The band gap is 3.51 eV for Sr3Ti2O5F4, 4.35 eV for lanthanum niobate, 0 eV for TlMo6O17, 3.9 eV for Ba2WO5, 2.2 eV for La5Ti2AgS5O7 and 5.6 eV for lithium gallium oxide (LiGaO2).